Some typical values of the energy gap are 0 eV for SrSn4, 0 eV for NpRh2Sn, 1.53 eV for SnS0.8Se1.2, 1.72 eV for Cu2BaSnSe4, 1.45 eV for Cs2SnAs2Se9, 0.9 eV for CuSnCrS4, 2.16 eV for Rb2Sn2S8, 4.16 eV for SrSnO3, 0.97 eV for SnSe0.67S0.3I0.03 and 3.96 eV for Sn(IO3)4.